Cu2GeS1.2Se1.8 is a semiconductor with a band gap of about 1.26 eV.

The band gap of Ge0.946Sn0.054 is about 0.61 eV.